Band gap
- ThTl₃: 0 eV
- thorium sesquicarbide: 0 eV
- ThAsSe: 0 eV
- Ir₅Th: 0 eV
- Co₃Th₇: 0 eV
- trithorium tetranitride: 1.7 eV
- ThIr: 0 eV
- C₂CoTh: 0 eV
- ThSeO: 1.65 eV
- Th₃As₄: 0.43 eV